| Crystal | $E_g$ (eV) |
|---|---|
| BiLi | 0 |
| LiCu3TiTe4 | 1.34 |
| LiMo6Se8 | 0 |
| Li2HgGeSe4 | 2.27 |
| lithium zinc phosphide (LiZnP) | 2.04 |
| Li2Cd3(SeO3)4 | 4.88 |